Cu₂ZnGeSe₄
Band gap: 1.63 eV

RbH₃(SeO₃)₂
Band gap: 4.84 eV

Zn0.12Mn0.88Ga2Se4
Band gap: 2.65 eV

EuSe
Band gap: 1.8 eV

SnSe0.67S0.3I0.03
Band gap: 0.97 eV

Li₂BaSnSe₄
Band gap: 2.18 eV